| Crystal | Eg (eV) |
|---|---|
| Mg2Ge0.8Si0.2 | 0.71 |
| Ca2GeGa2S6O | 3.15 |
| germanium monotelluride | 0.7 |
| alane | 3.72 |
| monobasic potassium phosphate (KH2PO4) | 7.0 |
| C10H4N4S4 | 2.61 |
| C14H14N2O2 | 2.5 |
| Cs2HgSe2(H2O)2 | 2.4 |
| NiOOH | 1.75 |
| lanthanum(III) hydride (LaH3) | 1.87 |